Eg(MoWS4) = 1.4 eV. For Tb2Mo3Si4, the gap is zero. Mo0.8Rh0.2 has no gap: it is a metal. Mo6S8Tb is a metal (Eg = 0 eV). IrMo3 is a metal, with no gap. The conduction band of Ge0.969Ga0.026Mo0.005O2 lies 4.6 eV above its valence band. For MoRuP, the gap is zero. Mo6S8 has no gap: it is a metal. Molybdenum mononitride is a metal (Eg = 0 eV). Mo6Te6I2 is a metal (Eg = 0 eV).